C9H6NO (P-1) by measurement -> unit cell 9.83 Å³ per atom